The band-gap energy is 1.35 eV for HoMnO3 and 1.4 eV for La2MnNiO6.